Measured properties

## Ba2CoGe2O7 (Cmm2, melilite type, orthorhombic Cmm2 description, 4 K)
Experimental results
magnetic order: antiferromagnetic

## PrGa (Cmcm, at 4.5 K, by neutron diffraction, on a polycrystal)
Experimental results
magnetic order: ferromagnetic

## MnO (Fm-3m, in ferromagnetic (111) sheets, each antiparallel to the next, at 5 K, by neutron diffraction, on a powder)
Experimental results
magnetic order: antiferromagnetic

## Fe3S4 (Fd-3m)
Experimental results
magnetic order: ferrimagnetic

## CeFe9Si4 (I4/mcm, tetragonal, ordered NaZn13-derived)
Experimental results
magnetic order: ferromagnetic

## Pr0.7Ca0.3CoO3 (Pnma, ceramic, orthorhombic perovskite Pbnm)
Experimental results
magnetic order: ferromagnetic

## YbNi2 (Fd-3m, cubic Laves phase C15)
Experimental results
magnetic order: ferromagnetic

## FeAgO2 (P63/mmc, in a spiral with cycloid and proper screw components, at 5.5 K, by neutron diffraction, on a powder)
Experimental results
magnetic order: antiferromagnetic

## Nb2Cu3O8 (P-1, in an incommensurate, coplanar helicoidal pattern, at 1.6 K, by neutron diffraction, on a powder)
Experimental results
magnetic order: antiferromagnetic

## SrMnO3 (P63/mmc)
Experimental results
magnetic order: antiferromagnetic

## GdPdMg (P-62m, at low temperature)
Experimental results
magnetic order: ferromagnetic

## GdSi2Au2 (I4/mmm, at low temperature)
Experimental results
magnetic order: antiferromagnetic